Band gap
- NbTe₄: 0 eV
- SrNb₂V₂O₁₁: 2.01 eV
- Na₂Nb₄O₁₁: 3.6 eV
- Nb₈Cu₂O₂₁: 1.65 eV
- Nb₂Be₁₇: 0 eV
- Nb₃O₇F: 3.39 eV